The accepted value for the band gap of InPS₄ is around 3.44 eV.

With a band gap of around 3.67 eV, ZnS is a wide-gap material.

Cu₂HgGeS₄ has a band gap of 1.6 eV.

OsS₂'s band gap is 2.0 eV.

The band gap of WS₂ is around 1.35 eV.

What is the band gap of Cu2GeS0.6Se2.4? It is 1.07 eV.

The band gap is 1.77 eV in Ba₃In₂Cu₂S₂O₅, against 1.53 eV in SnS0.8Se1.2.

How wide is the band gap in ZrS₂? It's 1.68 eV.

IrS₂ possesses a band gap of 0.9 eV.